Band gap
- Zn3WN4: 4.0 eV
- Li4WO5: 4.0 eV
- Cs2WO1.3Cl4.7: 1.35 eV
- nickel(II) tungstate (NiWO4): 2.97 eV
- tricalcium tungstate: 3.6 eV
- BiFeWO6: 2.35 eV
- K3WO3F3: 4.3 eV
- LiLaMgWO6: 3.7 eV
- Bi2Mo0.94W0.06O6: 2.56 eV
- copper tungsten sulfide (Cu2WS4): 2.1 eV